Sr2CaWO6
Energy gap: 3.6 eV

Ca5In2Sb6
Energy gap: 0.64 eV

calcium pyrophosphate
Energy gap: 8.3 eV

calcium indium sulfide
Energy gap: 1.98 eV

CaV2O4
Energy gap: 0.07 eV

Ca2Ge7O16
Energy gap: 5.5 eV